Values from experiment

compound & method & unit cell \\
\hline
Mg2.97Mn0.03Sb0.29Bi1.7Te0.01 (P-3m1) & experiment & a = 4.62 Å, c = 7.35 Å \\
C8H8N4O2S (Cc, 293 K) & experiment & 11.0 Å³ per atom \\
LiC5O4N4H7 (P1, 293 K) & experiment & 9.4 Å³ per atom \\
HfSiPd (Pnma) & experiment & a = 6.57 Å, b = 3.87 Å, c = 7.57 Å, 16.0 Å³ per atom \\